By experiment, one obtains for BiTeBr (P3m1) a melting point of 800 K.
Measurements on La2O3 (Im-3m) yield a melting point of 2592 K.
By experiment, one obtains for NbMn2 (P63/mmc, polycrystal) a melting point of 1788 K.
Measurements on BHO2 (P-43n) yield a melting point of 509 K.
Measurements on C34H44 (P-1) yield a melting point of 387 K.
By experiment, one obtains for SnPS3 (P21/c) a melting point of 1051 K.
Measurements on La0.998Nd0.002 (Im-3m) yield a melting point of 1193 K.
Measurements on NbCo2 (Fd-3m, polycrystal) yield a melting point of 1748 K.